The band gap is 1.92 eV for RbTaGeS5, 1.77 eV for Cd4GeSe6, 3.51 eV for Li2Ga2GeS6, 3.5 eV for Sr2MnGe2O7, 0 eV for CeRhGe3, 2.1 eV for Cu2ZnGeS4 (orthorhombic), 2.7 eV for Mg0.375Mn0.625GeN2, 0 eV for CeCu2Ge2, 0.9 eV for germanium phosphide and 0.77 eV for Co2Ge3Te3.